{"formula": "CH6N4O4 (P21/c, 296 K)", "source": "lab-measured", "unit cell": "a = 3.701 Å, b = 13.875 Å"}